SrSiN2
Bandgap: 4.2 eV

SrAlSiH
Bandgap: 0.63 eV

Sr(RuO3)2
Bandgap: 0.4 eV

Sr3MgSi2O8
Bandgap: 5.96 eV

Sr2WO5
Bandgap: 4.0 eV

SrTmCuS3
Bandgap: 2.57 eV

Sr1.3Pb0.7GeSe4
Bandgap: 1.65 eV

SrCdSiS4
Bandgap: 3.61 eV

SrB6
Bandgap: 1.0 eV

Li2SrTa2O7
Bandgap: 3.9 eV